Consider SnS1.4Se0.6, which has a band gap of about 1.65 eV.

CuInSnSe₄'s band gap is approximately 0.71 eV.

$E_g$(CsCdTbSe₃) = 2.67 eV.

HoMo₆Se₈ is metallic, so its band gap is 0 eV.